Reported measurements

| compound | value [at% Si], measured |
|---|---|
| NbCr2 (Fd-3m): Si content (at% of all atoms, Si replacing Cr) at and above which the hexagonal C14 Laves structure of Nb(Cr,Si)2 is stabilised in place of the cubic C15 structure of NbCr2; Si lowers the stability of C15 relative to C14 (temperature not stated) | 2 |